Some typical values of the bandgap are 4.4 eV for YNbO4, 3.4 eV for Cr2O3, 3.9 eV for Ca2.5Sr0.5Ti2O7, 0.4 eV for BiCuTeO, 2.27 eV for Ta0.5Hf0.5N0.5O1.5, 2.65 eV for Zn0.51Ga0.49N0.49O0.51, 0.34 eV for Li2IrO3, 3.8 eV for La2Ti2O7, 4.0 eV for BaO and 8.18 eV for RbBe2BO3F2.